Band gap
- Lu3Al5O12: 7.0 eV
- ZnLu2S4: 3.7 eV
- Lu0.5Er0.5VO4: 3.68 eV
- Ir3Lu: 0 eV